Measured properties

[lab-measured] K3Tc2Cl8 (P3121): unit cell = a = 12.8 Å, c = 8.3 Å, 30.2 Å³ per atom
[lab-measured] EuMg2Sb2 (P-3m1): unit cell = a = 4.7 Å, c = 7.72 Å
[lab-measured] KMnF4 (P21/c, powder, 19.1 K): unit cell = b = 7.63 Å
[lab-measured] CeRuSn (C2/m, monoclinic CeCoAl-type superstructure, doubled along c, 325 K): unit cell = a = 11.56 Å, b = 4.76 Å, c = 10.22 Å
[lab-measured] Mg3V4(PO4)6 (P-1, powder, triclinic, Zn3V4(PO4)6 type): unit cell = a = 6.33 Å, b = 7.9 Å, c = 9.29 Å
[lab-measured] NbSe2 (P63/mmc, powder): unit cell = a = 3.45 Å, c = 12.55 Å
[lab-measured] C14H10Cl4FeO2S7 (P-1, 296 K): unit cell = 14.7 Å³ per atom
[lab-measured] C10H9BrO3 (P21, 173 K): unit cell = 10.9 Å³ per atom
[lab-measured] LuBiPt (F-43m): unit cell = a = 6.58 Å
[lab-measured] Cu3Mo2O9 (Pnma, powder, orthorhombic (average structure), Pnma setting, 12 K): unit cell = a = 7.63 Å, b = 6.88 Å, c = 14.57 Å
[lab-measured] AgNO3 (R3c): unit cell = a = 5.16 Å, c = 16.58 Å
[lab-measured] C7H5BrO3 (P-1, 120 K): unit cell = 11.4 Å³ per atom
[lab-measured] DyB2C2 (P4/mbm): unit cell = a = 5.34 Å, c = 3.54 Å, 10.1 Å³ per atom
[lab-measured] Ba2GdC2O6F3 (Pbcn): unit cell = a = 9.51 Å, b = 6.98 Å, c = 11.86 Å, 14.1 Å³ per atom
[lab-measured] Cs2UCl6 (P-3m1): unit cell = a = 7.5 Å, c = 6.05 Å, 32.8 Å³ per atom
[lab-measured] NaH12C4S2BrO2 (P21/c, 291 K): unit cell = 11.9 Å³ per atom